With a band gap of approximately 0.14 eV, TaS3 is a narrow-gap material. LiNb0.11Ta0.89O3 has a band gap of approximately 4.01 eV. The valence and conduction bands of LaTa3O9 are separated by around 3.87 eV. For TaFeSb, $E_g$ = 0.53 eV. CaTaO2N's band gap is 2.4 eV. What is the band gap of TaSSe? It has none, as it is a metal.